$E_g$(Tl₂Hg₃S₄) = 2.05 eV. The bandgap of cobalt disulfide (CoS₂) is 0 eV, as it is metallic.